It takes about 1.75 eV to lift an electron across the gap of Mn2V2O7.

CaRuO3 has a gap of 0 eV. It is a metal.

How wide is the gap in La(OH)SO4? It's around 5.18 eV.

For GeFe2O4, Eg = 2.3 eV.

Take the gap of LiMgVO4 to be 3.43 eV.

Another example is Sr2ScO3CuS, with a gap of 3.17 eV.